Tl2HgGeSe4
Forbidden gap: 1.28 eV

CsLaGeS4
Forbidden gap: 3.6 eV

Ag2GeTe3
Forbidden gap: 0.25 eV

Li2GeO3
Forbidden gap: 6.0 eV